Na2Ca2(CO3)3
Gap: 6.05 eV

LuNiBC
Gap: 0 eV